{"formula": "SF6 (Im-3m, 187 to 221 K): temperature coefficient of the adiabatic C11 between 187 and 221 K", "source": "measured", "value [kbar/K]": -0.46}